The band gap of KY(WO4)2 is around 4.3 eV. For copper tungsten sulfide, $E_g$ = 2.1 eV. For tungsten phosphide, the band gap is zero. For W3Os, the band gap is zero. Pentatungsten trisilicide has no band gap: it is a metal. Silver tungsten oxide has a 3.21 eV band gap. The band gap of V3Ge is 0 eV, as it is metallic. CeV2BiO8 is a semiconductor. Its band gap is 1.69 eV. Al10V has a band gap of 0 eV. It is a metal. What is the band gap of OsV3? It has none, as it is a metal.